For Sr0.93La0.07TiO3, the forbidden gap is approximately 3.15 eV.

(Al0.17Ga0.83)2O3 exhibits a forbidden gap of about 4.98 eV.